The accepted value for the band gap of Pb7S2Br10 is 2.0 eV.

Er2Ti2S2O5 is characterized by a band gap of about 1.94 eV.

Consider KGaSnS4, which has a band gap of 2.1 eV.

The band gap of Na8Eu2(Ge2S6)2 (2.15 eV) is narrower than that of Zn0.07Cd0.93S (2.5 eV).

RbEr2AsS7 is a semiconductor whose band gap is 2.42 eV.